The valence and conduction bands of lanthanum manganese oxide (LaMnO₃) are separated by around 1.1 eV.

Consider PbSbO₂I, which has an energy gap of 2.48 eV.

Bismuth oxide bromide possesses an energy gap of around 2.75 eV.

How wide is the energy gap in holmium manganite (HoMnO₃)? It's approximately 1.35 eV.

Beryllia has an energy gap of approximately 10.6 eV.

Pr₃IrO₇ is characterized by an energy gap of 0.5 eV.